AuGa has a bandgap of 0 eV. It is a metal.

KPAuSe3 has a 1.93 eV bandgap.

For AuSn, the bandgap is zero.

The bandgap of Au3Cu is 0 eV, as it is metallic.